Values from experiment

## SnO2 (P42/mnm)
Measured results
Vickers hardness: 13.5 GPa